Sb2S3 (Pnma, powder, 300 K): Slope of the 300.1 cm-1 Sb-S stretching Raman mode's frequency under hydrostatic pressure (not uniaxial stress) up to 5 GPa; negative means softening on compression by measurement -> value -1.1 cm-1/GPa
BaO2 (I4/mmm, powder, 295 K): Pressure coefficient dω/dP at zero pressure of the A1g Raman mode (O-O stretch, 843 cm-1) of tetragonal BaO2, from a quadratic fit; positive means the mode stiffens under compression by measurement -> value 4.9 cm-1/GPa
TlInTe2 (I4/mcm, powder, tetragonal TlSe-type (B37)): E_g mode, linear fit from ambient pressure by measurement -> value 3.54 cm-1/GPa
CuFeO2 (R-3m, rhombohedral delafossite): Eg, linear term of quadratic fit in phase I by measurement -> value 2.9 cm-1/GPa
SiO2 (P3121): Overall isothermal slope of the frequency of the 464 cm-1 A1 Raman mode of alpha-quartz with hydrostatic pressure up to 2.1 GPa, with no significant variation from room temperature upward; positive means the mode stiffens on compression by measurement -> value 9 cm-1/GPa
C4H10N2O4 (P212121): Rise in wavenumber per GPa of hydrostatic pressure of the 838 cm-1 NH2 out-of-plane Raman mode of L-asparagine monohydrate (linear fit below 2.1 GPa, a range that spans transitions reported at about 0.1, 0.6 and 1.3 GPa; positive = stiffening) by measurement -> value 5.8 cm-1/GPa
Ni(HO)2 (P-3m1, powder): Linear pressure slope dω/dP of the Raman-active A1g Ni-O lattice mode of β-Ni(OH)2; positive means the mode stiffens under compression (uncertainty ±2.44 cm-1/GPa) by measurement -> value 5.56 cm-1/GPa
SnS2 (P-3m1, powder): Mean pressure slope of the Eg Raman mode of SnS2 (near 206 cm-1), fitted over 0.5 to 31.2 GPa of hydrostatic pressure; positive means the frequency rises with pressure by measurement -> value 4.9 cm-1/GPa
La2O3 (P-3m1, powder): Linear pressure coefficient of the low-frequency Eg Raman mode of A-type La2O3 (104 cm-1 at zero pressure); positive means the wavenumber rises with pressure by measurement -> value 0.9 cm-1/GPa
Sb2Te3 (R-3m, powder, rhombohedral (phase I)): A1g(2), linear coefficient at P=0 by measurement -> value 2.75 cm-1/GPa
GdCrO3 (Pnma, powder, orthorhombic perovskite, 300 K): Ag(1) Cr-O anti-stretching mode by measurement -> value 5.32 cm-1/GPa
LuCrO3 (Pnma, powder): Pressure slope (linear fit) of the Raman frequency of the Ag(7) mixed Lu-O vibration of LuCrO3, hydrostatic pressure up to about 20 GPa; positive means the mode stiffens on compression by measurement -> value 1.39 cm-1/GPa
CuBiSeO (P4/nmm, powder): Pressure slope of the frequency of the lowest Eg Raman mode of BiCuSeO (59.7 cm-1 at ambient pressure); positive means that the mode stiffens on compression by measurement -> value 0.56 cm-1/GPa
HfSiO4 (I41/amd, powder): Pressure slope dν/dP of the 214.2 cm-1 Raman band (overlapping Eg and B1g external modes) of hafnon at room temperature; linear fit below 20.6 GPa for powder compressed in a diamond-anvil cell without a pressure medium, not uniaxial stress along [100]; negative means the band softens under compression by measurement -> value -0.5 cm-1/GPa
Ni(HO)2 (P-3m1): Slope with pressure, dω/dP, of the infrared-active A2u antisymmetric O–H stretching mode of β-Ni(OH)2, linear up to 25 GPa (compression on all sides, not biaxial strain); negative means the mode softens under compression by measurement -> value -0.7 cm-1/GPa
CeSiO4 (I41/amd, powder, zircon, 300 K): SiO4 internal mode nu1 (first table column) by measurement -> value 4.9 cm-1/GPa
C (Fd-3m): Linear shift of the first-order Raman (zone-centre optical) phonon frequency with hydrostatic pressure, fitted up to 27 GPa at room temperature; positive means the frequency rises under compression by measurement -> value 2.87 cm-1/GPa
In2Se3 (R3m, powder, 295 K): Linear hydrostatic pressure coefficient dω/dP (positive = stiffens) of the E Raman mode at 158.7 cm-1 in R3m α-In2Se3, up to about 0.9 GPa at room temperature by measurement -> value 2.98 cm-1/GPa
SiC (P63mc, 4-layer polytype): Shift of the E2(TO) Raman mode (near 776 cm-1) of 4H-SiC per GPa of uniaxial stress along [0001]; tensile stress is positive, so the mode softens in tension and stiffens in compression by measurement -> value -0.74 cm-1/GPa
VO2 (P21/c, monoclinic M1, 300 K): Ag(4) at 310 cm-1, below 13.9 GPa by measurement -> value 0.13 cm-1/GPa
BAs (F-43m, zinc blende): 11B optical mode, 0 to about 20 GPa by measurement -> value 4.34 cm-1/GPa
Bi2TeSe2 (R-3m): pressure coefficient of the in-plane Eg(2) Raman mode (110 cm-1 at ambient pressure) in the R-3m phase above about 6 GPa; positive means stiffening under compression by measurement -> value 1.39 cm-1/GPa
SiO2 (P3121): Initial (zero-pressure) slope of the frequency of the 206 cm-1 A1 Raman mode of alpha-quartz with hydrostatic pressure, at room temperature; positive means the mode stiffens on compression by measurement -> value 30.7 cm-1/GPa
C (Fd-3m, 300 K): Initial linear shift of diamond's zone-centre optical (F2g Raman) phonon with hydrostatic pressure, d(omega)/dP at zero pressure (positive: frequency rises on compression); uncertainty 0.05; average of three experiments on the original linear ruby calibration by measurement -> value 2.9 cm-1/GPa